For Pb2VO2(SeO3)2Cl, Eg = 2.41 eV. PbSnS3 exhibits a gap of 1.05 eV. RbPb2Cl5 (Eg = 4.83 eV) is a wide-gap material. For Cs4PbCl6, Eg = 4.37 eV. Pb4SeBr6 is a semiconductor whose gap is about 1.6 eV. Lead diiodide (PbI2) (Eg = 2.32 eV) is a semiconductor.